Tritin tetroxide has a band gap of about 2.9 eV.

For ditin trisulfide (Sn2S3), E_g = 1.1 eV.

BiSnSbO6 exhibits a band gap of approximately 2.83 eV.

SnPbO3 possesses a band gap of 2.8 eV.

AgGaSnSe4 has a band gap of approximately 1.7 eV.

Y2Rh3Sn5 is a metallic conductor, and has no band gap.